The conduction band of TbMn2O5 lies 1.4 eV above its valence band. The band gap of Mn3Sn is 0 eV, as it is metallic. The band gap of MnFeCoGe is 0 eV, as it is metallic. MnGa4 is metallic, so its band gap is 0 eV. With a band gap of around 3.44 eV, CaMnGe2O6 is a wide-gap material. MnTe is known to have a band gap of 1.3 eV.